The band gap of InMg3 is 0 eV, as it is metallic.

Sb5O7I possesses a band gap of around 3.3 eV.

Tl2TeI6 is characterized by a band gap of 1.47 eV.

The valence and conduction bands of calcium diiodide are separated by 6.0 eV.